In the laboratory, Sr3Ru2O7 (Ccce, for the 3d5/2 line, counted from the Fermi level, at its screened peak, at 300 K, by x-ray photoemission, on a single crystal, for Ru) shows a core-level binding energy of 280.76 eV.